Measured properties

Fe (Im-3m, 77 K): Saturation magnetization at 77 K of bcc Fe with 3.1 at.% Be (and 0.13 at.% Al), down from 1.76e6 A/m for pure Fe in the same work by measurement -> value 1.7 1e6 A/m